CdCr2O4 (Fd-3m, cubic normal spinel, 300 K): T1u IR phonon mode (1), highest-frequency TO mode, initial linear coefficient by measurement -> value 5.41 cm-1/GPa
HgCr2S4 (Fd-3m, cubic normal spinel, 300 K): T1u infrared mode (1), highest-frequency TO mode by measurement -> value 5.25 cm-1/GPa
InN (P63mc, film, 295 K): Slope of the mixed A1/E1 longitudinal optical Raman band (595 cm-1 at zero pressure) with hydrostatic pressure (positive: stiffens on compression) by measurement -> value 4.8 cm-1/GPa
InN (P63mc, film, 295 K): Linear hydrostatic pressure coefficient of the E2(high) phonon frequency of wurtzite InN, 489 cm-1 at zero pressure (positive: stiffens on compression) by measurement -> value 5.1 cm-1/GPa
Sb2S3 (Pnma, powder, 295 K): Slope of the 299 cm-1 Raman mode's frequency (tentatively B2g) under hydrostatic pressure (not uniaxial stress), from a fit of high-pressure data extrapolated to zero pressure; negative means softening on compression by measurement -> value -0.17 cm-1/GPa
P (Cmce, few layer, 2 layers, black phosphorus structure, bilayer, 300 K): B2g (in-plane, zigzag), initial linear slope up to 5 GPa by measurement -> value 0.5 cm-1/GPa
Cd(GaS2)2 (I-4, 295 K): Slope with hydrostatic pressure of the B(TO) Raman mode at 324 cm-1; positive means stiffening on compression by measurement -> value 2.8 cm-1/GPa
CdCr2O4 (Fd-3m, cubic normal spinel, 300 K): T1u IR phonon mode (2), second-highest TO mode, initial linear coefficient by measurement -> value 3.75 cm-1/GPa
Sb2Te3 (R-3m, powder, rhombohedral (phase I)): A1g(1), linear coefficient at P=0 by measurement -> value 4.42 cm-1/GPa
ZrSiS (P4/nmm, tetragonal PbFCl-type): Eg(2) at 321 cm-1 by measurement -> value 3.36 cm-1/GPa
LuCrO3 (Pnma, powder, orthorhombic perovskite, 300 K): Ag(4) octahedral rotation mode by measurement -> value 2.21 cm-1/GPa
Zn0.71Mn0.29Se (F-43m, zinc blende, 298 K): LO, linear term at zero pressure by measurement -> value 2.91 cm-1/GPa